For Cu2Se, the forbidden gap is approximately 1.2 eV.

What is the forbidden gap of Cu1.10Ga1.09Ge0.91S4? It is 2.49 eV.

The conduction band of Cu2GeS1.2Se1.8 lies 1.26 eV above its valence band.

Cu2MnSnS4 is characterized by a forbidden gap of 1.59 eV.

It takes around 0.6 eV to lift an electron across the forbidden gap of YCuTe2.

For Rb2CuCl2Br2, the forbidden gap is 1.88 eV.

Going from CuInTe2 to NbCu3Se4, the forbidden gap rises from 0.95 eV to 2.14 eV.

CuS2 is metallic, so its forbidden gap is 0 eV.

Another example is CuScO2, with a forbidden gap of 3.5 eV.